FeCr₂O₄ exhibits a band gap of 2.5 eV. Sr₂ScO₃CuSe is characterized by a band gap of 2.95 eV. Cu₃V₂O₈ has a 2.0 eV band gap. LiNb0.11Ta0.89O3 and Zn₃Ta₂O₈ have band gaps of 4.01 and 4.5 eV, respectively. Consider Ag₂CrO₄, which has a band gap of 1.8 eV.